Cerium(III) sulfide has a band gap of around 2.0 eV.

For Li₂Mg₂Ge₂S₆, the band gap is 3.18 eV.

CsLaGeS₄ has a wider band gap (3.6 eV) than NdSF (2.6 eV).

Ba₂ThS₆ has a band gap of 2.46 eV.

Cs₂SnS₁₄ is a semiconductor. Its band gap is 2.44 eV.